compound, source, bulk modulus [GPa]
"Fe2.98O4 (Fd-3m, 99.5% dense)", experimental, 173.2